The energy gap is 2.67 eV for copper aluminum diselenide, 0 eV for Co2CrAl, 0 eV for uranium trialuminide and 0 eV for nickel trialuminide (NiAl3).